Measured properties

AlPt (P213, polycrystal): Solid solubility of Nb in PtAl on solidification: the PtAl phase takes up about 2 at.% Nb (of all atoms) in as-cast, arc-melted Pt-Al-Nb alloys. This is an approximate composition limit, not an energy or an annealed equilibrium value, and the site that Nb occupies is not stated | measured | value 2 at.% Nb
Nb (Im-3m, 1781 K): Solubility limit of Fe in bcc Nb, given as the Nb content of the Fe-saturated solid solution in equilibrium with the mu phase and liquid at the 1781 K eutectic (the remaining 9.0 at.% is Fe) | measured | value 91 at.% Nb